CaMo6S8 has a band gap of 0 eV. It is a metal. LiCaAlF6 is known to have a band gap of 12.65 eV. The band gap of CaHg3 is 0 eV, as it is metallic. How wide is the band gap in CaMnGe2O6? It's 3.44 eV. What is the band gap of CaCl2? It is about 10.5 eV. CaAl2S4 is a wide-gap material whose band gap is approximately 4.63 eV.